Take the bandgap of LiNiO2 to be 0.4 eV.

Li2TeS3 (Eg = 1.95 eV) is a semiconductor.

For Li2RuO3, the bandgap is about 0.11 eV.

Li6PS5I (Eg = 3.91 eV) is a wide-gap material.

For Li2In2SiSe6, Eg = 2.54 eV.

LaSi5 is a metallic conductor, and has no bandgap.